formula	transition pressure (lab-measured) [GPa]
InSe (R3m, roughly, to a metallic phase of NaCl type, by x-ray diffraction and reflectivity)	10